Gd2SO2 has a 4.6 eV bandgap. The bandgap of CsGdZnS3 is 3.7 eV.